For La3Ru8B6, the gap is zero. LaRh2 is a metal ($E_g$ = 0 eV). LaCrGe3 is metallic, so its gap is 0 eV. LaNiC2 has no gap: it is a metal. CaLa2S4 exhibits a gap of about 2.7 eV. LaMg0.6667Ta0.3333O3 ($E_g$ = 4.6 eV) is a wide-gap material. What is the gap of LaSi2? It has none, as it is a metal. LaCuSb2 is a metal, with no gap. LaNiPO is metallic, so its gap is 0 eV. For Sr0.93La0.07TiO3, the gap is 3.15 eV.